Ga2O3 (R-3c) | lab-measured | unit cell a = 4.983 Å, c = 13.433 Å
BaTbO3 (R-3c) | lab-measured | unit cell a = 6.062 Å, c = 14.805 Å, 15.70 Å³ per atom